## C (Fd-3m): Effective volume of one single substitutional nitrogen atom in diamond divided by that of the carbon atom it replaces, from the measured lattice dilatation; above 1 means expansion (±0.06; measured at about 88 ppm N)
Lab-measured results
value: 1.41 times the volume of a host C atom